Values from experiment

compound, source, unit cell
NdOsPO (P4/nmm), experimental, "a = 4.01 Å, c = 8.192 Å"
C2SeS2N2 (Pnma), experimental, "a = 9.89 Å, b = 13.036 Å, c = 4.423 Å, 20.37 Å³ per atom"
FeNi2S4 (Fd-3m), experimental, "a = 9.465 Å, 15.14 Å³ per atom"
Co3Ag2P4O14 (P-1), experimental, 11.50 Å³ per atom